Ba5Nb4O15 (P-3m1, powder) by measurement -> static permittivity 42
KSCN (Pbcm, 295 K) by measurement -> static permittivity 7.9
DyFeO3 (Pnma, along b, 2 K) by measurement -> static permittivity 24
CaWO4 (I41/a, powder) by measurement -> static permittivity 11
ErCrO3 (Pnma, polycrystal) by measurement -> static permittivity 23
LaAlO3 (R-3c, perovskite) by measurement -> static permittivity 26
RbF (Fm-3m, 4.2 K) by measurement -> static permittivity 6
CsI (Pm-3m, 4.2 K) by measurement -> static permittivity 6.3
CaCu3Ti4O12 (Im-3, cubic A-site-ordered perovskite) by measurement -> static permittivity 120
LaScO3 (Pnma, film, along b) by measurement -> static permittivity 32
CoF2 (P42/mnm, rutile, along c, 300 K) by measurement -> static permittivity 4.9
LiNbO3 (R3c, ferroelectric, single domain, in the basal plane) by measurement -> static permittivity 45
Bi0.2Y0.8VO4 (I41/amd) by measurement -> static permittivity 16
Eu2Ti2O7 (P21, ceramic, monoclinic perovskite-like layered (La2Ti2O7 type), 300 K) by measurement -> static permittivity 42
Bi12SiO20 (I23, 295 K) by measurement -> static permittivity 48
Mg2TiO4 (Fd-3m) by measurement -> static permittivity 14
Fe2SiO4 (Pnma, along c) by measurement -> static permittivity 8.8
LaGdO3 (C2/m, ceramic, B-type monoclinic, 300 K) by measurement -> static permittivity 22
AlSb (F-43m) by measurement -> static permittivity 12
CaWO4 (I41/a, along c, at 295 K, by microwave whispering-gallery modes, on a single crystal) by measurement -> static permittivity 9
BaTaO2N (Pm-3m) by measurement -> static permittivity 220
BiFeO3 (R3c, rhombohedrally distorted perovskite, 300 K) by measurement -> static permittivity 53
LaAlO3 (R-3c, perovskite, 300 K) by measurement -> static permittivity 24
Ba2SmNbO6 (C2/m) by measurement -> static permittivity 43
SrFCl (P4/nmm, along c) by measurement -> static permittivity 7
C2H9N4O4P (Cc, greatest principal value, 293 K) by measurement -> static permittivity 5.8
Sr4Ti3O10 (I4/mmm, film, Ruddlesden-Popper n=3, in the basal plane, 295 K) by measurement -> static permittivity 77
Bi2TeO5 (Aem2, along c, 295 K) by measurement -> static permittivity 36
MgF2 (P42/mnm, at 300 K, by the two-fluid substitution method, on a polycrystal) by measurement -> static permittivity 5.3
MgSiO3 (Pbca, along a, 60 K) by measurement -> static permittivity 6.6
TiO2 (P42/mnm, along c, 296 K) by measurement -> static permittivity 167
MoPbO4 (I41/a, along c, 297.5 K) by measurement -> static permittivity 41